Consider Ca2CuO3, which has a bandgap of around 1.7 eV.

$E_g$(ZnTa2O6) = 4.36 eV.

Ca0.98Mg0.02TiO3 has a 3.44 eV bandgap.

The valence and conduction bands of BiTaO4 are separated by around 2.7 eV.